Rh7B3 is a metal, with no band gap.

TiB is a metallic conductor, and has no band gap.

What is the band gap of UB4? It has none, as it is a metal.

The band gap of BC2N is around 2.0 eV.

CeRu3B2 is a metallic conductor, and has no band gap.

Ga0.995B0.005Se possesses a band gap of 1.96 eV.

LaBS3 is a wide-gap material. Its band gap is approximately 3.18 eV.

The conduction band of YCrB4 lies about 0.2 eV above its valence band.

MoB2 is metallic, so its band gap is 0 eV.

For Nb3B2, the band gap is zero.